Consider Rb₇Sb₃Cl₁₆, which has a bandgap of approximately 3.27 eV. Take the bandgap of Rb₂TeBr₆ to be 2.19 eV. It takes approximately 2.0 eV to lift an electron across the bandgap of Rb₄GeP₄Se₁₂. The bandgap is 4.42 eV in Rb₂SnCl₆, against 1.2 eV in RbHfCuSe₃. RbHg is a metal (E_g = 0 eV). RbNdTa₂O₇ is a wide-gap material whose bandgap is about 4.54 eV. The bandgap in Rb₂ZrCl₄Br₂ amounts to about 3.78 eV. Going from Rb₂TeI₆ to Rb₂CuCl₂Br₂, the bandgap rises from 1.43 eV to 1.88 eV.